Table 4. Bandgap of some solids
Material	$E_g$ (eV)
NaSnAs	0.65
C16H22Cl6F2N2Sn	4.24